As measured, Mn3SnC (Pm-3m, powder, cubic antiperovskite, 300 K) is found to have a unit cell of a = 3.997 Å. As measured, KZnAs (P63/mmc) is found to have a unit cell of a = 4.23 Å, c = 10.234 Å, 26.43 Å³ per atom. As measured, SbF4 (P21/c) is found to have a unit cell of 15.59 Å³ per atom. As measured, Na3.7NiTeO6 (P-1, 3 K) is found to have a unit cell of a = 5.387 Å, b = 5.643 Å, c = 9.527 Å. As measured, C10H2I2O2S2 (P21/c, 93.1 K) is found to have a unit cell of a = 4.168 Å, b = 6.676 Å. As measured, Pb0.75Sn0.25Te (Fm-3m) is found to have a unit cell of a = 6.399 Å. ErFe6Ge6 (P6/mmm) was studied experimentally, and its unit cell equals a = 5.107 Å. MnP (Pnma) was studied experimentally, and its unit cell equals a = 5.249 Å, b = 3.167 Å, c = 5.905 Å, 12.27 Å³ per atom. CaCu2Si2 (I4/mmm) was studied experimentally, and its unit cell equals a = 4.04 Å, c = 10 Å. As measured, FeH16C4N2Cl4 (C2/c, 10 K) is found to have a unit cell of 10.48 Å³ per atom. YRh2 (Fd-3m) was studied experimentally, and its unit cell equals a = 7.459 Å, 17.29 Å³ per atom. La0.6Pb0.4MnO3 (R-3c, 295 K) was studied experimentally, and its unit cell equals a = 5.521 Å, c = 13.405 Å.